Some typical values of the band gap are 2.02 eV for Bi4Br3IO4, 3.9 eV for sodium indate (NaInO2), 3.8 eV for RbWTaO6, 1.76 eV for BiOBr0.375I0.625, 3.85 eV for BaLa4Ti4O15 and 1.8 eV for Hg2Ta2O7.